In3GaAs4 is a semiconductor. Its bandgap is about 0.57 eV. $E_g$(Al0.44In0.56P) = 2.33 eV. Zinc indium telluride (ZnIn2Te4) is a semiconductor. Its bandgap is 1.4 eV. The bandgap in indium gallium zinc oxide amounts to 3.5 eV.